Pb0.4Ca0.3Sr0.3MoO4 has a gap of approximately 3.4 eV. With a gap of 3.9 eV, Sr2YNbO6 is a wide-gap material. The valence and conduction bands of SrNbO2N are separated by around 1.8 eV. For SrZn2P2, Eg = 1.7 eV. SrTi(PO4)2 is known to have a gap of 3.6 eV. Sr2V2O7 is a semiconductor with a gap of 2.97 eV.